Li0.2Zn0.8Ge1.2Ga0.8N3 (Eg = 3.16 eV) is a wide-gap material. CsLi0.2W1.8O6 possesses an energy gap of around 3.5 eV. The energy gap of LiBi4Nb3O14 (3.0 eV) is narrower than that of LiCoPO4 (4.6 eV). Li0.2Na0.8AsSe2 has an energy gap of around 1.57 eV. With an energy gap of around 13.7 eV, LiF is an insulator.